Reported measurements

By experiment, one obtains for CaSnO3 (Pnma, film, 17 nm) an ionisation energy of 8.207 eV.
Measurements on NiO (Fm-3m, film) yield an ionisation energy of 5.46 eV.
Measurements on GaS (P63/mmc) yield an ionisation energy of 6.5 eV.
By experiment, one obtains for GeS (Pnma, surface, orthorhombic (GeS-type, Pnma)) an ionisation energy of 5.7 eV.
Measurements on ZnSnP2 (I-42d) yield an ionisation energy of 5.2 eV.
Measurements on CdSe (P63mc) yield an ionisation energy of 6.62 eV.
By experiment, one obtains for SrZn2P2 (P-3m1, powder) an ionisation energy of 5 eV.
By experiment, one obtains for GaP (F-43m, (110) face) an ionisation energy of 6.01 eV.
By experiment, one obtains for C64H78Si2 (P-1, film) an ionisation energy of 4.88 eV.
Measurements on Cu1.8Li0.2SnS3 (Cc) yield an ionisation energy of 5.33 eV.
By experiment, one obtains for Ge (Fd-3m, surface, (001) face, diamond) an ionisation energy of 5.04 eV.
By experiment, one obtains for C28H23BO2S2 (P21/c, film, 295 K) an ionisation energy of 4.58 eV.
By experiment, one obtains for SrTi0.98Nb0.02O3 (Pm-3m, (001) face) an ionisation energy of 7.566 eV.
Measurements on BaCuSeF (P4/nmm, film) yield an ionisation energy of 5.17 eV.
Measurements on SnS2 (P-3m1, (001) face, 2H polytype, hexagonal layered, 300 K) yield an ionisation energy of 6.44 eV.
By experiment, one obtains for K2CsSb (Fm-3m, film) an ionisation energy of 1.93 eV.